The band gap of NdCuTeO is about 2.26 eV. SrCu2Sb2 is a metal, with no band gap. The band gap of Cu2MgSn3S8 is approximately 1.65 eV. CuY is a metal (Eg = 0 eV).